For Y₂Mo₄O₁₅, the energy gap is about 3.5 eV.

The valence and conduction bands of Mg₂YVO₆ are separated by about 2.9 eV.

Consider diyttrium trisulfide (Y₂S₃), which has an energy gap of about 2.58 eV.

IrSiY is a metal, with no energy gap.

Yttrium indium oxide (YInO₃) is characterized by an energy gap of around 3.8 eV.

For yttrium mononitride, the energy gap is 1.5 eV.

For Cu₃YTe₃, $E_g$ = 0.72 eV.

Diyttrium trichloride is known to have an energy gap of 1.14 eV.

CLYC (Cs₂LiYCl₆) has an energy gap of around 7.5 eV.

CLYB has a 5.7 eV energy gap.